The conduction band of CsTaWO6 lies about 3.5 eV above its valence band. CsNbWO6 is characterized by a band gap of approximately 3.5 eV.